C22H22N2O2S2 ($E_g$ = 2.73 eV) is a semiconductor. Consider Ca2BN2Cl, which has a band gap of 3.99 eV.